Reported measurements

| composition | linear thermal expansion coefficient [10⁻⁶/K], experimental |
|---|---|
| MgO (Fm-3m, 295 K) | 10.8 |
| SiO2 (P3221, in the basal plane, at 293 K, from an analysis of published data) | 13.55 |